The bandgap of titanium monosilicide is 0 eV, as it is metallic.

Trititanium tetranitride (Ti₃N₄) has a 0.93 eV bandgap.

The bandgap in gadolinium titanate (Gd₂Ti₂O₇) amounts to 3.5 eV.

Mo₂Ti₂AlC₃ is metallic, so its bandgap is 0 eV.

E_g(zirconium titanate) = 3.65 eV.

The bandgap in titanium trisulfide amounts to 1.07 eV.